Table 4. Forbidden gap of some solids
Material	E_g (eV)
CaMnGe₂O₆	3.44
Ba₂Ca(BO₂)₆	6.97
dihydrogen monoxide	7.4
TaAgSe₂O₇	3.55
tungstia	2.7
BaSi₂O₂N₂	6.6
calcium pyroantimonate (Ca₂Sb₂O₇)	4.02
Ca₅(PO₄)₂(SiO₄)	5.16
Pr0.5Sr0.5MnO3	0.3
lanthanum gallium oxide (LaGaO₃)	4.4